Forbidden gap
- Sc₆NiTe₂: 0 eV
- scandium niobate: 4.8 eV
- RhSc: 0 eV
- lanthanum scandate (LaScO₃): 6.0 eV
- Gd1.05Sc0.95Se3: 1.2 eV
- ScCuCa0.05O2: 3.93 eV
- NaSc(SeO₃)₂: 5.5 eV
- SrScCuS₃: 2.24 eV
- Fe₃Sc₂Si₅: 0 eV
- scandium phosphide: 1.1 eV